TiSiRu₂ is known to have a band gap of 0.24 eV.

Another example is Na₂Ti₆O₁₃, with a band gap of approximately 3.5 eV.